With an energy gap of approximately 3.29 eV, HoCrO3 is a wide-gap material. Ho2S3's energy gap is 2.58 eV. Ho2Al3Si2 has an energy gap of 0 eV. It is a metal. Hg3In2Te6 is a semiconductor whose energy gap is 0.72 eV.